Consider CsSn2Br5, which has a gap of around 3.3 eV. The conduction band of RbPb2Br5 lies about 3.51 eV above its valence band.